For bismuth oxide iodide, $E_g$ = 1.79 eV.

Rubidium iodide is an insulator with a band gap of 6.1 eV.

Hg3Te2I2 is a semiconductor with a band gap of 1.93 eV.

With a band gap of 1.75 eV, BiOBr0.125I0.875 is a semiconductor.